By experiment, one obtains for PbTe (Fm-3m, rocksalt, 293 K) a unit cell of a = 6.463 Å.